For Na4SnSe4, the band gap is 2.17 eV.

Another example is NaLiZnS2, with a band gap of around 3.41 eV.